Table 8. Energy gap of some solids
Material	E_g (eV)
SbAs	0
SrRu4Sb12	0
Cs2AgSbBr6	1.64
MnSb2Se4	0.31